| Crystal | Eg (eV) |
|---|---|
| caesium magnesium chloride | 8.5 |
| MgCu2O3 | 1.0 |